Band gap
- C3H7NO2S: 4.68 eV
- Hf3Co(CuS4)2: 0.22 eV
- Ba2FeBiS5: 1.28 eV
- RbHfCuS3: 1.7 eV
- KCuLa2S6: 2.4 eV
- CoPS: 0.4 eV
- CeErS3: 1.3 eV
- C10H4N4S4: 2.61 eV
- FeC2(SN)2: 3.2 eV
- FePS: 0.25 eV